What is the band gap of lithium aluminum selenide (LiAlSe₂)? It is about 3.6 eV.

LiMgVO₄ is a wide-gap material whose band gap is 3.43 eV.

For lithium triniobate (LiNb₃O₈), E_g = 3.71 eV.

The band gap in Li₄MgGe₂S₇ amounts to 4.12 eV.

Li₂SnTeO₆ has a wider band gap (4.0 eV) than Li0.95Zn0.05Ge1.95Ga0.05N3 (3.81 eV).